The valence and conduction bands of Sr2CrNbO6 are separated by 2.36 eV. Going from copper pyrovanadate to SnI2(O3F)2, the gap rises from 2.2 eV to 4.08 eV. How wide is the gap in LiAg3(RuO3)2? It's 0.1 eV. Ba2ScSbO6 possesses a gap of about 4.2 eV. What is the gap of NpPt3? It has none, as it is a metal. NpIr2 is a metallic conductor, and has no gap. NpSn3 has no gap: it is a metal. The gap of NpBe13 is 0 eV, as it is metallic. The gap of Cu0.9Ni0.1 is 0 eV, as it is metallic.